{"formula": "CeRuSi3 (I4mm, 300 K)", "source": "experimental", "unit cell": "c = 9.927 Å"}
{"formula": "Ba0.4Sr0.6MoO4 (I41/a)", "source": "experimental", "unit cell": "c = 12.34 Å"}
{"formula": "Tb2Ru2O7 (Fd-3m)", "source": "experimental", "unit cell": "a = 10.206 Å"}
{"formula": "ZrSnTe (P4/nmm)", "source": "experimental", "unit cell": "a = 4.055 Å, c = 8.711 Å"}
{"formula": "MgO (Fm-3m, nanostructure)", "source": "experimental", "unit cell": "a = 4.217 Å"}
{"formula": "NaGaSe2O6 (Pnma, 173 K)", "source": "experimental", "unit cell": "a = 12.454 Å, b = 5.297 Å, c = 7.804 Å, 12.87 Å³ per atom"}
{"formula": "Ba3V2O8 (R-3m)", "source": "experimental", "unit cell": "a = 5.773 Å, c = 21.339 Å, 15.79 Å³ per atom"}
{"formula": "Mn0.9Co0.1NiGe (P63/mmc)", "source": "experimental", "unit cell": "a = 4.081 Å, c = 5.374 Å"}